Consider Cs2Hg3S4, which has a band gap of 2.81 eV. Ti5S is a metal ($E_g$ = 0 eV). Cu2Tl2SnS4 is a semiconductor with a band gap of 1.4 eV. Another example is Ba3GeS5, with a band gap of about 3.0 eV. RuSb2Te is known to have a band gap of 1.2 eV. For RuGa2, $E_g$ = 0.42 eV. For RuW, the band gap is zero. $E_g$(RuS1.92) = 1.29 eV. What is the band gap of ZrRuAs? It has none, as it is a metal. For NbRuSi, the band gap is zero.